CaGaSi
Band gap: 0 eV

LiGaSiS4
Band gap: 4.11 eV

Ga0.2In0.8Sb
Band gap: 0.23 eV

lithium thiogallate
Band gap: 4.15 eV

Zn0.9Ge0.9Ga0.2N2
Band gap: 3.05 eV

gallium(III) nitride
Band gap: 3.4 eV

Fe1.4Ga0.6O3
Band gap: 2.46 eV

Na2Ga2GeS6
Band gap: 3.29 eV

Rh2Ga9
Band gap: 0 eV

strontium gallate
Band gap: 4.7 eV